Measurements on CoRuMnSi (Fm-3m) yield a unit cell of a = 5.78 Å.